The band gap is 2.06 eV for La2CuSbS5, 0 eV for LaNiBN, 0 eV for La3In, 2.23 eV for LaS0.108Se0.892F, 0 eV for LaZn, 0 eV for LaIrSi, 3.5 eV for lanthanum vanadate (LaVO4), 1.4 eV for La2Co2Se2O3, 0 eV for LaPt2Si2 and 0 eV for LaCo2AsN.